How wide is the bandgap in CsCu5Se3? It's about 1.4 eV. The accepted value for the bandgap of caesium triborate is about 7.42 eV. CsHgBr3's bandgap is approximately 3.0 eV. It takes around 1.79 eV to lift an electron across the bandgap of caesium triiodide (CsI3).